formula & method & thermal conductivity [W/(m K)] \\
\hline
Ge1.01Te (R3m, subtracted, 300 K) & experiment & 3.4 \\
SiC (F-43m, 290 K) & experiment & 340 \\
CoSb3 (Im-3, subtracted, 295 K) & experiment & 9.5 \\
SrCd2Sb2 (P-3m1, polycrystal, subtracted, 300 K) & experiment & 2 \\
In0.84Ga0.16N (P63mc, film, 222 nm, 295 K) & experiment & 5.6 \\
CaMg2Sb2 (P-3m1, polycrystal, 295 K) & experiment & 4.5 \\
CuBiSeO (P4/nmm, polycrystal, 97.5% dense, subtracted, 295 K) & experiment & 1.3 \\
PbSnS2 (Pnma, 95% dense, 295 K) & experiment & 0.4 \\
CaF2 (Fm-3m, 300 K) & experiment & 9.8 \\
Ga2O3 (Pna21, film, 689 nm, along c, 293 K) & experiment & 2.3 \\
C (P63/mmc, along c, 295 K) & experiment & 5.4 \\
Sr5Al2Sb6 (Pnma, polycrystal, subtracted, 317 K) & experiment & 0.88 \\
Ge0.99Ti0.02Te (R3m, subtracted, 300 K) & experiment & 2.3 \\
InGeTe3 (R-3, polycrystal, subtracted, 300 K) & experiment & 1.1 \\
SnS2 (P-3m1, nanostructure, 1 layer, in the basal plane, 295 K) & experiment & 3.2 \\
PdSe2 (Pbca, nanostructure, 7.2 nm, in the basal plane, 295 K) & experiment & 25 \\
Pb0.5Sn0.5Te (Fm-3m, subtracted, 295 K) & experiment & 0.77 \\
CoTi2O5 (Cmcm, polycrystal, 295 K) & experiment & 3 \\
Y3Al5O12 (Ia-3d, 300 K) & experiment & 13 \\
SnSe2 (P-3m1, in the basal plane, 300 K) & experiment & 6.9 \\
NaLaTi2O6 (R-3c, 295 K) & experiment & 2.3 \\
Co2Ge3S3 (R-3, polycrystal, 325 K) & experiment & 3 \\
CuGaTe2 (I-42d, 300 K) & experiment & 7.4 \\
PbMoO4 (I41/a, 295 K) & experiment & 1.5 \\
Pb0.3Sn0.7Te0.9Se0.1 (Fm-3m, subtracted, 295 K) & experiment & 0.92 \\
MoTe2 (P63/mmc, film, 90 nm, in the basal plane, 295 K) & experiment & 24 \\
ZnO (P63mc, in the basal plane, 295 K) & experiment & 42 \\
Cu2SnS3 (Cc, polycrystal, 94% dense, subtracted, 323 K) & experiment & 2.4 \\
LiGaS2 (Pna21, along c, 296.6 K) & experiment & 10 \\
Zn(GaO2)2 (Fd-3m, polycrystal, 295 K) & experiment & 19 \\
WS2 (P63/mmc, along c, 295 K) & experiment & 1.7 \\
SrZn2Sb2 (P-3m1, polycrystal, subtracted, 330 K) & experiment & 1.9 \\